Ga0.51In0.49P is characterized by a band gap of 1.9 eV.

What is the band gap of PdPS? It is about 1.4 eV.

MnP is a metal (Eg = 0 eV).

Consider CdSnP2, which has a band gap of approximately 1.17 eV.

For Ga0.2In0.8P, the band gap is 1.54 eV.

ScV0.4P0.6O4 has a band gap of around 3.61 eV.